| Compound | E_g (eV) |
|---|---|
| HgIn₂Te₄ | 0.86 |
| KHgAs | 0.14 |
| Hg0.8Cd0.2Te | 0.17 |
| Hg₅In₂Te₈ | 0.7 |
| Hg₃K | 0 |
| Hg₃NbF₆ | 0 |
| Hg₂TeBr₃ | 2.03 |
| Li₂HgSnSe₄ | 1.93 |
| Cs₂Hg₃S₄ | 2.81 |
| HgMg₃ | 0 |